Table 4. Band gap of some solids
Material	$E_g$ (eV)
B6Si	0.5
CaSiN2 (orthorhombic)	4.16
osmium sesquisilicide	2.3
LaRh3Si2	0
KCeSiS4	2.68
UCu2Si2	0